Q: What lattice energy has been measured for HCO2 (P21/c, give or take 7.8)?
A: 95 kJ/mol.